With an energy gap of around 4.8 eV, ScNbO4 is a wide-gap material.

The accepted value for the energy gap of Sn0.97Ni0.03O2 is 3.76 eV.

Sr2V2O7 has a 2.97 eV energy gap.

La3Ir3O11 is known to have an energy gap of 0.06 eV.